| Material | Forbidden gap (eV) |
|---|---|
| ReBe22 | 0 |
| Nb2Be17 | 0 |
| BeS | 5.5 |
| Be | 0 |
| TlBiS2 | 0.4 |
| SrPd2Bi2 | 0 |
| Ca5Bi2(NH)2 | 0.94 |
| Bi12GeO20 | 3.25 |
| RbBiGeS4 | 2.23 |
| LaBiSSeO | 0.5 |